Some typical values of the energy gap are 1.5 eV for CaCuO2, 3.85 eV for CaSe, 3.75 eV for Sr2CaTeO6, 5.05 eV for Ca2SnO4, 3.44 eV for CaMnGe2O6 and 0 eV for Ca3Co4Sn13.